| composition | unit cell, measured |
|---|---|
| C18H16N4O (Cmce, 150 K) | a = 6.774 Å, b = 15.875 Å, c = 13.477 Å |